Consider Ba₂ScTaO₆, which has a bandgap of approximately 4.66 eV.

For BaFe₂(PO₄)₂, $E_g$ = 1.5 eV.

For Ba₄Ga₄SnSe₁₂, $E_g$ = 2.16 eV.

The valence and conduction bands of BaHgSe₂ are separated by 1.56 eV.

For Ba₂AlSbS₅, $E_g$ = 2.57 eV.

For BaHgSnSe₄, $E_g$ = 1.98 eV.